Another example is CsMoO₃(IO₃), with a band gap of 3.1 eV.

Lu₂NiMnO₆'s band gap is 1.56 eV.

$E_g$(KCdCO₃F) = 5.11 eV.

Take the band gap of Bi₃SbO₇ to be 2.71 eV.

LiTa₃(Bi₂O₇)₂ possesses a band gap of 3.5 eV.

For LaAlO₃, $E_g$ = 5.6 eV.